The energy gap is 4.75 eV for Rb2Cd(SeO3)2, 2.56 eV for Bi2Mo0.94W0.06O6, 2.5 eV for Eu2SiO4, 1.82 eV for FeAgO2, 3.6 eV for NaSbO3, 1.94 eV for Er2Ti2S2O5, 3.38 eV for Ag2MoO4, 2.06 eV for NdFeO3, 4.0 eV for Li2SnTeO6 and 2.7 eV for Bi2MoO6.